AuSn4 (Aea2, orthorhombic Aba2, 300 K) was studied experimentally, and its unit cell equals a = 6.5 Å, b = 6.53 Å, c = 11.72 Å.